CePd₂Si₂ has an energy gap of 0 eV. It is a metal.

Take the energy gap of Ce₃Pt₃Sb₄ to be approximately 0.08 eV.

What is the energy gap of CeFe₉Si₄? It has none, as it is a metal.

What is the energy gap of Cs2NaLa0.995Ce0.005Br6? It is 5.95 eV.

Ce is metallic, so its energy gap is 0 eV.

For CeRu₄P₁₂, Eg = 0.08 eV.